| Crystal | Forbidden gap (eV) |
|---|---|
| InS | 1.9 |
| ZnBaOS | 3.9 |
| KGaSnS4 | 2.1 |
| C14H8S2 | 3.25 |
| Cu3DyS3 | 1.6 |
| Cu2BaGeS4 | 2.49 |